Some typical values of the gap are 5.79 eV for RbZn2BBr2O3, 3.9 eV for rubidium germanium trichloride, 5.35 eV for RbCdCO3F, 4.75 eV for Rb2Cd(SeO3)2, 1.7 eV for RbHfCuS3, 0 eV for Ta2Re3, 0 eV for VRe3, 0 eV for HfRe2, 0 eV for C2ReW and 0 eV for rhenium monosilicide.